## SnSe2 (P-3m1, against SnO₂, for Sn)
Experimental results
isomer shift: 1.36 mm/s

## Cs2SnBr6 (Fm-3m, against SnO₂, at room temperature, by Mössbauer spectroscopy, on a powder, for Sn)
Experimental results
isomer shift: 0.83 mm/s

## SnO2 (P42/mnm, against BaSnO₃, at room temperature, by Mössbauer spectroscopy, on a bulk sample, for Sn)
Experimental results
isomer shift: 0.01 mm/s

## LaSnRh (P-62m, against CaSnO₃, at 78 K, by Mössbauer spectroscopy, for Sn)
Experimental results
isomer shift: 1.98 mm/s